CeNi₂Sn₂ is a metallic conductor, and has no band gap.

TiNi₂Al is a metal (E_g = 0 eV).

The accepted value for the band gap of strontium nickel tungstate (Sr₂NiWO₆) is approximately 3.17 eV.

CeNiGe₃ is metallic, so its band gap is 0 eV.